Na3C3N3O3 is an insulator with a band gap of about 5.06 eV.

Na2H3C3N3O4 (E_g = 5.06 eV) is an insulator.

The valence and conduction bands of NaIn0.9Fe0.1O2 are separated by 2.8 eV.

The valence and conduction bands of Na3CuSnSe4 are separated by around 2.07 eV.